BaCo2As2 is metallic, so its gap is 0 eV.

What is the gap of CeCoGe2? It has none, as it is a metal.

The gap in Hf3Co(CuS4)2 amounts to around 0.22 eV.

The conduction band of cobalt phosphosulphide (CoPS) lies 0.4 eV above its valence band.